Magnesium silicon arsenide (MgSiAs₂) is known to have a band gap of approximately 1.83 eV. SrMg₃SiN₄ ($E_g$ = 3.9 eV) is a wide-gap material. What is the band gap of Mg2Ge0.2Si0.8? It is 0.79 eV. Another example is Li0.02Mg0.99Zr0.99N2, with a band gap of 2.0 eV.